The valence and conduction bands of RhTeCl are separated by approximately 0.7 eV.

HfRh3 is a metallic conductor, and has no gap.